| Compound | Eg (eV) |
|---|---|
| LaMgZn₂ | 0 |
| LiMgVO₄ | 3.43 |
| CaMg1.42Zn0.58N2 | 2.8 |
| MgF₂ | 12.2 |